For SrLa₂Ti₃O₁₀, the band gap is 3.14 eV.

Consider KSrPS₄, which has a band gap of approximately 3.92 eV.

The valence and conduction bands of strontia are separated by about 5.8 eV.

Ag₂SrSiS₄ is a semiconductor. Its band gap is 2.08 eV.

Ba1.25Sr0.75ZnWO6 is characterized by a band gap of 3.34 eV.

For SrP₂, the band gap is 1.3 eV.